Some typical values of the band gap are 2.09 eV for boron carbide (B₄C), 0.39 eV for Gd₂CCl₂, 0 eV for Mo₃Al₂C, 0 eV for YbC₆, 2.52 eV for C₃₀H₃₈N₂O₂S₂, 4.01 eV for C₈H₂₂N₂O₂₀, 3.5 eV for copper thiocyanate (CuSCN), 2.64 eV for EuC₄O₄, 5.47 eV for C (diamond) and 0 eV for Mo₃C₂.